Ni3ZnN is a metallic conductor, and has no band gap.

The valence and conduction bands of ZnSiP2 are separated by 2.1 eV.

How wide is the band gap in Cd0.9Zn0.1Te? It's 1.57 eV.

It takes 2.89 eV to lift an electron across the band gap of Zn0.07Ga0.93N0.93O0.07.

The band gap of Zn0.9Ga0.1N0.1O0.9 (2.82 eV) is narrower than that of K2Mg0.5Zn2.5Se4 (3.06 eV).

Consider ZnS2, which has a band gap of approximately 2.7 eV.

CsZnHoTe3 and Zn0.59Be0.41Se have band gaps of 2.12 and 3.64 eV, respectively.

How wide is the band gap in ZnSe0.91Te0.09? It's 2.42 eV.